Table 6. Band gap of some solids
Material	Eg (eV)
lanthanum iodide	3.3
HgI₂ (tetragonal)	2.13